Reported measurements

When HfB2 (P6/mmm) is measured, the unit cell is a = 3.14 Å, c = 3.48 Å, 9.9 Å³ per atom. Researchers measured InTeO3F (P21/c, 293 K) and found that its unit cell is 14.3 Å³ per atom. Researchers measured Mg (P63/mmc) and found that its unit cell is a = 3.23 Å, c = 5.25 Å, 23.8 Å³ per atom. When BPO4 (I-4) is measured, the unit cell is a = 4.33 Å, c = 6.64 Å, 10.4 Å³ per atom. When Ho2O2S (P-3m1, powder) is measured, the unit cell is c = 6.57 Å. Researchers measured TbAl (Pbcm, powder, orthorhombic Pbcm) and found that its unit cell is a = 5.85 Å, b = 11.4 Å, c = 5.63 Å. Researchers measured Eu2ZnP2 (Cmc21) and found that its unit cell is a = 4.18 Å. Researchers measured H4C5N2O2 (P21/m, 293 K) and found that its unit cell is 10.2 Å³ per atom. Researchers measured NaLaSiS4 (P21/c, 221 K) and found that its unit cell is c = 6.87 Å. When Ti1.108Fe1.222Sb (F-43m, Heusler phase with partly filled 4d site, 300 K) is measured, the unit cell is a = 5.98 Å. When Cu3.04Sb0.96 (Pmmn) is measured, the unit cell is a = 4.35 Å, b = 5.51 Å. When Nb0.9Ta0.1S2 (R3m, 3-layer polytype) is measured, the unit cell is a = 3.33 Å, c = 17.91 Å.